| Crystal | Band gap (eV) |
|---|---|
| Tl₂SnHgSe₄ | 1.26 |
| BaHgSe₂ | 1.56 |
| Cd0.2995Hg0.7005Te | 0.23 |
| HgIBr | 2.7 |
| Hg0.85Mn0.15Se | 0.41 |
| HgCr₂Se₄ | 0.84 |